compound, source, highest zone-centre phonon [cm⁻¹]
HgIBr (Cmc21), measured, 226